CaLa4Ti4O15
Band-gap energy: 3.79 eV

Bi2OS2
Band-gap energy: 0.99 eV

Ba5(BO3)3F
Band-gap energy: 5.3 eV

BiOF
Band-gap energy: 3.6 eV

AgScO2
Band-gap energy: 3.8 eV

Li4WO5
Band-gap energy: 4.0 eV

Si6O3H6
Band-gap energy: 2.6 eV

Tb4O4Se3
Band-gap energy: 1.38 eV

SrNb2O6
Band-gap energy: 4.18 eV

BiOCl
Band-gap energy: 3.22 eV